In the laboratory, Zn4B6O13 (I-43m) shows an elastic constant C12 of 138 GPa. In the laboratory, V (Im-3m, 300 K) shows an elastic constant C12 of 119 GPa. According to lab measurements, U (Cmcm, 300 K) has an elastic constant C12 of 46 GPa. In the laboratory, Ru (P63/mmc) shows an elastic constant C12 of 188 GPa. According to lab measurements, ZnSe (F-43m, 295 K) has an elastic constant C12 of 51 GPa. In the laboratory, GaNi3 (Pm-3m) shows an elastic constant C12 of 123 GPa. In the laboratory, AlAs (F-43m, film) shows an elastic constant C12 of 58 GPa. In the laboratory, Fe0.63Ni0.37 (Fm-3m, 4 K) shows an elastic constant C12 of 121 GPa.